Tl2In2SeS3 possesses a bandgap of 2.19 eV. The bandgap in Eu3In2P4 amounts to 0.5 eV.